Zn2GeO4
Band gap: 4.68 eV

TbTaO4
Band gap: 4.0 eV

C8H22N2O20
Band gap: 4.01 eV

Bi0.5Na0.5TiO3
Band gap: 3.3 eV